Cu2WO4 is a semiconductor. Its band gap is 1.97 eV.

How wide is the band gap in CuAl0.5Ga0.5Se2? It's around 2.21 eV.

KCu4S3 is a metal ($E_g$ = 0 eV).

Cu3Au is a metallic conductor, and has no band gap.

Copper diselenide has no band gap: it is a metal.

$E_g$(Cu2GeS1.8Se1.2) = 1.43 eV.

$E_g$(copper diphosphide (CuP2)) = 1.55 eV.

Consider Cu2HgSnSe4, which has a band gap of approximately 0.17 eV.

Cu2EuGeSe4 and YCuOSe have band gaps of 1.74 and 2.58 eV, respectively.